Ag5SbS4 exhibits a band gap of about 1.6 eV. Ga0.2In0.8Sb's band gap is around 0.23 eV. Sb2Te3 has a 0.3 eV band gap. What is the band gap of CaFe4Sb12? It has none, as it is a metal. For U3Ni3Sb4, the band gap is 0.27 eV. Bi0.3Sb1.7Te3 possesses a band gap of approximately 0.2 eV.